Reported measurements

| compound | bulk modulus [GPa], experimental |
|---|---|
| MoB2 (R-3m, powder) | 314 |
| FeGe (P6/mmm, hexagonal kagome parent cell) | 135 |
| ZnS (P63mc) | 76 |
| Fe3C (Pnma, powder, 295 K) | 174 |